compound	optical gap (lab-measured) [eV]
DyCrO3 (Pnma, from a Tauc plot for a direct gap, at an unstated temperature, by diffuse reflectance, on a powder)	3.28
CuBr (F-43m, Z1)	2.96
CsI (Pm-3m, film, 300 nm, UV-Vis absorbance)	5.25
CdO0.94F0.06 (Fm-3m, film, optical spectroscopy)	2.61
WS1.4Se0.6 (R3m, film, 1 layer, micro-photoluminescence peak, 295 K)	1.81
Mo0.21W0.79S2 (P63/mmc, 1 layer, A exciton in transmission, 0 K)	2.05
RbTiPO5 (Pna21, polarized transmission, along c)	3.22
BaAlBO3F2 (P-6, at an unstated temperature, from the ultraviolet absorption edge, on a single crystal)	7.51
YbNbO4 (C2/c, from a fit with excitons, not a Tauc plot, at room temperature, by diffuse reflectance, on a powder)	4.9
AgInO2 (R-3m, from a Tauc plot, at an unstated temperature, by diffuse reflectance, on a powder)	2.1
Mn3TeO6 (R-3, from a plot for an indirect gap, at room temperature, by diffuse reflectance, on a powder)	2.6
CdO0.92F0.08 (Fm-3m, film, UV-VIS spectra)	2.7